K2Na2Sn3S8's band gap is 2.38 eV.

NbSn2 is a metallic conductor, and has no band gap.

Sn2P2Se6 is characterized by a band gap of 1.73 eV.

For Ag3Sn, the band gap is zero.

Ni3Sn2S2 is metallic, so its band gap is 0 eV.

What is the band gap of Nb4Sn? It has none, as it is a metal.